With a band gap of 1.2 eV, Cu3BiS3 is a semiconductor.

ZnCu1.6Ag0.4SnSe4 is a semiconductor. Its band gap is 0.95 eV.